Reported measurements

- Sr0.9Mg0.1FeO2.725 (Pm-3m): unit cell (experimental) a = 3.849 Å
- KCuUSe3 (Cmcm, 296 K): unit cell (experimental) a = 4.112 Å, b = 14.437 Å, c = 10.675 Å
- NaTl (Fd-3m): unit cell (experimental) a = 7.483 Å, 26.19 Å³ per atom
- CaPd2Si2 (I4/mmm): unit cell (experimental) a = 4.22 Å, c = 9.77 Å
- Nd3GdAl4O12 (Pnma, 295 K): unit cell (experimental) a = 5.29 Å
- HoTiSi (P4/nmm, powder): unit cell (experimental) a = 4.016 Å
- InCuS2 (P63mc): unit cell (experimental) a = 3.916 Å, c = 6.434 Å
- SnO2 (P42/mnm, ceramic, rutile (cassiterite)): unit cell (experimental) a = 4.738 Å
- FeNiSb6 (Im-3): unit cell (experimental) a = 9.09 Å
- Ba2MnTeO6 (Fm-3m, 100 K): unit cell (experimental) a = 8.211 Å, 13.84 Å³ per atom
- C8H16Au2N8Pt (P-1, 90 K): unit cell (experimental) 10.82 Å³ per atom
- Ba2MnSe3 (Pnma): unit cell (experimental) a = 9.135 Å, b = 4.471 Å, c = 17.736 Å, 30.18 Å³ per atom
- NiH12Cl2O12 (Pa-3): unit cell (experimental) a = 10.316 Å, 10.16 Å³ per atom
- LaSb (Fm-3m): unit cell (experimental) a = 6.501 Å, 34.35 Å³ per atom
- Gd6FeBi2 (P-62m, 210 K): unit cell (experimental) a = 8.361 Å, c = 4.239 Å, 28.51 Å³ per atom
- La0.1Y1.9O3 (Ia-3, doped, cubic bixbyite, 300 K): unit cell (experimental) a = 10.624 Å